For BaGa4Se7, the band gap is 2.64 eV.

It takes approximately 2.53 eV to lift an electron across the band gap of LaS0.813Se0.187F.